Table 5. Band gap of some solids
Material	E_g (eV)
Na3InP2	1.37
NaBiO3	2.6
NaInSnS4	2.4
Na2In2GeSe6	2.47
Hg4Na	0
NaBiMoWO8	3.24